The band gap in Ag2BaSnSe4 amounts to 1.42 eV. Consider C16H22Cl6F2N2Sn, which has a band gap of 4.24 eV.